The forbidden gap is 0.64 eV for Ca5In2Sb6, 2.23 eV for Sm4GaSbS9, 0 eV for CaFe4Sb12 and 0 eV for CeSb2.